$E_g$(CeFe4P12) = 0.13 eV. The bandgap of LaORuP is 0 eV, as it is metallic.